The accepted value for the forbidden gap of Cs2KBiCl6 is 3.35 eV. The accepted value for the forbidden gap of K2ZnSe2 is about 3.4 eV. For potassium fluoride (KF), $E_g$ = 10.8 eV. KCu4S3 has no forbidden gap: it is a metal.